Table 9. Band gap of some solids
Material	$E_g$ (eV)
Na3In2P3	1.27
In3As2P	0.7
HgGaInS4	2.41
HgIn2S4	2.0
Cs2NaInCl6	4.9
CuGa0.95In0.05Se2	1.65